Table 5. Band gap of some solids
Material	$E_g$ (eV)
Pr2TeO6	3.7
SrHfO3	6.1